For Na₈Mn₂(Ge₂Se₆)₂, the band gap is 1.95 eV. ZnSc₂Se₄ is known to have a band gap of 1.35 eV. The accepted value for the band gap of Tb₄O₄Se₃ is 1.38 eV. Another example is ZnGa₂Se₄, with a band gap of around 2.2 eV. With a band gap of 3.72 eV, Ag₂SeO₃ is a wide-gap material. The conduction band of SbSeI lies about 1.7 eV above its valence band. With a band gap of 1.87 eV, SnS1.7Se0.3 is a semiconductor. It takes 1.32 eV to lift an electron across the band gap of CuIn₅Se₈. PbS0.5Se0.5 is a narrow-gap material. Its band gap is 0.33 eV. Consider CdTl₂SnSe₄, which has a band gap of 1.39 eV.